GdPd3As2 (C2/m) was studied experimentally, and its unit cell equals a = 16.563 Å, b = 4.046 Å, c = 9.937 Å. Li2WO4 (C2/c) was studied experimentally, and its unit cell equals a = 9.753 Å, b = 5.954 Å, c = 4.994 Å. Cs2TlBiF6 (Fm-3m) was studied experimentally, and its unit cell equals a = 9.727 Å, 23.01 Å³ per atom. As measured, CuH9C4SCl (P21/c, 298 K) is found to have a unit cell of 9.87 Å³ per atom.